Potassium calcium fluoride's band gap is 10.86 eV. Barium magnesium tetrafluoride (BaMgF₄)'s band gap is 9.5 eV. The valence and conduction bands of magnesium difluoride are separated by 12.2 eV. For LaS0.513Se0.487F, the band gap is about 2.35 eV. With a band gap of 3.88 eV, Na₃Sn₂ClF₆ is a wide-gap material. LaFS0.81Se0.19 (E_g = 2.53 eV) is a semiconductor. The conduction band of argentic fluoride lies 2.2 eV above its valence band. EuScCuS₃ is a semiconductor with a band gap of approximately 1.63 eV. It takes 1.85 eV to lift an electron across the band gap of europium(II) hydride. EuAgSeF (E_g = 2.11 eV) is a semiconductor.